In the laboratory, Na2PrO3 (C2/c) shows a unit cell of 14.19 Å³ per atom.

According to lab measurements, Mo3S4 (R-3) has a unit cell of a = 9.2 Å, c = 10.88 Å, 18.99 Å³ per atom.

According to lab measurements, LaAsO3 (P21/m) has a unit cell of a = 4.429 Å, b = 5.314 Å, c = 6.228 Å.

According to lab measurements, U2Ti (P6/mmm, 298 K) has a unit cell of a = 4.828 Å, c = 2.847 Å.

According to lab measurements, CaTiSiO5 (P21/c, 350 K) has a unit cell of 11.61 Å³ per atom.

In the laboratory, Pb2Pd (I4/mcm) shows a unit cell of a = 6.859 Å, c = 5.838 Å.

According to lab measurements, Fe0.5Cu0.5Al2O4 (Fd-3m, nanostructure) has a unit cell of a = 8.094 Å.

According to lab measurements, KCr2AgO7 (Pnma) has a unit cell of a = 15.175 Å, b = 6.014 Å, c = 7.414 Å, 15.38 Å³ per atom.